The band gap is 2.64 eV for LiGaGe2Se6, 1.65 eV for CuGa0.95In0.05Se2, 2.49 eV for BaHgGeSe4 and 1.5 eV for bismuth selenide bromide.